For KCu3S2, the forbidden gap is 1.46 eV. Potassium pentadecaphosphide has a 1.8 eV forbidden gap. The conduction band of KCdCO3F lies 5.11 eV above its valence band. Another example is KCeSe4, with a forbidden gap of approximately 1.59 eV. The valence and conduction bands of K2Cu2GeS4 are separated by 2.3 eV. The valence and conduction bands of tetrapotassium hexaniobate (K4Nb6O17) are separated by 3.3 eV. KMo6S8 is a metallic conductor, and has no forbidden gap. K2Cd3Te4 is a semiconductor whose forbidden gap is 2.26 eV. What is the forbidden gap of K4GeP4S12? It is 3.0 eV. The accepted value for the forbidden gap of K4Hf3Se14 is 2.02 eV.